Reported measurements

MgAg0.95Sb (I-4c2, 298 to 523 K) by measurement -> linear thermal expansion coefficient 21.3 10⁻⁶/K
LiNbO3 (R3c, along c, 303.15 to 767.15 K) by measurement -> linear thermal expansion coefficient 2.877 10⁻⁶/K